BaSiN2's band gap is 4.1 eV.

BaIn2O4 has a 2.8 eV band gap.

BaRh2 is a metal (E_g = 0 eV).

Ag2BaGeSe4 possesses a band gap of about 1.57 eV.